Band gap
- Cu3SbSe3: 0.95 eV
- Se (hexagonal): 1.8 eV
- Cu2GeS1.8Se1.2: 1.43 eV
- Ga0.4In1.6Se3: 2.04 eV
- Nd2Se3: 1.6 eV
- NaZrCuSe3: 1.0 eV